It takes 0.2 eV to lift an electron across the forbidden gap of Cd0.277Hg0.723Te. Another example is Bi0.6Sb1.4Te3, with a forbidden gap of around 0.18 eV. The forbidden gap of SiSbTe₃ (0.6 eV) is narrower than that of CsCdInTe₃ (1.78 eV). For calcium monotelluride, $E_g$ = 4.1 eV. It takes 1.2 eV to lift an electron across the forbidden gap of NaScTe₂. The forbidden gap of Sc₆RhTe₂ is 0 eV, as it is metallic. Neodymium ditelluride has a 0.48 eV forbidden gap. The accepted value for the forbidden gap of PbIn₆Te₁₀ is 1.08 eV. Cd0.9716Zn0.0284Te is characterized by a forbidden gap of around 1.53 eV.